- Cr0.847Fe0.153 (Im-3m, for Cr, 4.2 K): ordered moment (experimental) 0.16 μB
- CrPt3 (Pm-3m, for Cr): ordered moment (experimental) 2.88 μB